Values from experiment

- LuB4Ru4 (I41/acd): superconducting temperature (experimental) 2.06 K